Cu3NbS3.2Se0.8 is characterized by a band gap of 2.43 eV. K2Sn2S5 is known to have a band gap of around 2.36 eV. The band gap is 2.6 eV in NdSF, against 2.29 eV in ZnIn2S4 (hexagonal).